Zn2In2S5 is a semiconductor. Its energy gap is about 2.62 eV. How wide is the energy gap in ZnSnP14? It's 1.6 eV. ZnS0.5Te0.5 exhibits an energy gap of about 2.36 eV. For SrZn2P2, the energy gap is approximately 1.7 eV. Take the energy gap of LaZnAsO to be 1.5 eV. ZnGa2Se4 is a semiconductor. Its energy gap is about 2.2 eV.